PbSbO2Br has a bandgap of 2.67 eV.

SrPt2Sb2 is a metallic conductor, and has no bandgap.

The valence and conduction bands of zinc antimonate are separated by approximately 3.38 eV.

How wide is the bandgap in trisodium antimonide (Na3Sb)? It's 1.1 eV.